Ba2ZnS3
Energy gap: 3.18 eV

Ba2Mg(BO2)6
Energy gap: 6.97 eV

BaSi2
Energy gap: 1.3 eV

LiBa2InS4
Energy gap: 3.05 eV